The band gap in Zr2.86N3.52O0.48 amounts to about 1.75 eV.

The accepted value for the band gap of Ca2Ge7O16 is around 5.5 eV.